Another example is TlSbS2, with a band gap of 1.56 eV.

The band gap in Ag2SrGeS4 amounts to 1.73 eV.

The band gap of K3Cu3Th2S7 is 2.49 eV.

BaHf0.176Zr0.824S3's band gap is around 1.88 eV.